Reported measurements

composition	hole mobility (lab-measured) [cm²/(V s)]
Ca(MgBi)2 (P-3m1, polycrystal, 97% dense, 1.1e+18 carriers per cm³, Hall, 295 K)	119
FeS2 (Pa-3, 2e+18 carriers per cm³, Hall, 300 K)	1